For Li2BaSiSe4, E_g = 2.47 eV. Co4Sc5Si10 has no bandgap: it is a metal. For LaIr2Si2, the bandgap is zero. The accepted value for the bandgap of EuCu2SiS4 is approximately 2.36 eV.